formula, source, value [at.% Ni]
"V (Im-3m, 1553 K): Solid solubility limit of Ni in bcc V at 1280 °C (the most Ni that dissolves at equilibrium; it rises with temperature)", experimental, 24